Ag2MoO4 (Eg = 3.38 eV) is a wide-gap material.

The band gap of HoMo6Se8 is 0 eV, as it is metallic.